It takes 0.95 eV to lift an electron across the bandgap of KMnCuTe₂. Y₂NiMnO₆ ($E_g$ = 1.68 eV) is a semiconductor. How wide is the bandgap in Mn₄Ta₂O₉? It's approximately 3.5 eV. The bandgap of Ba₂Mn₂Sb₂O is 0.59 eV. TbMn₂O₅ is a semiconductor. Its bandgap is around 1.4 eV. MnCuSb is a metal, with no bandgap.